The energy gap is 0 eV for Al6Re, 0 eV for Cd2Re2O7, 0 eV for Re3Si5Y2, 0 eV for Re24Sc5, 1.39 eV for rhenium selenide sulfide (ReSeS) and 0 eV for NbReSi.